The band gap is 4.0 eV for Zn3WN4, 4.16 eV for LiGe2N3, 3.3 eV for LiMgN, 1.75 eV for Zr2.86N3.52O0.48, 4.9 eV for BaYSi4N7 and 2.8 eV for Mg3N2.